{"formula": "FeSi (P213): Approximate Ru content of Fe1-xRuxSi at which the charge gap, after falling to a minimum at 6% Ru, climbs back past the value of pure FeSi", "source": "measured", "value [% of Fe replaced by Ru]": 15}